Ga0.938In0.062As0.059Sb0.941 exhibits a band gap of approximately 0.64 eV. AgGaS2 has a band gap of 2.7 eV.